Mn3SnC is a metal (Eg = 0 eV). Mn3Si has a band gap of 0 eV. It is a metal.